KAgPSe3
Band-gap energy: 2.39 eV

As0.41P0.59
Band-gap energy: 0.19 eV

CoP2
Band-gap energy: 0.34 eV

NaB3P2S10
Band-gap energy: 3.42 eV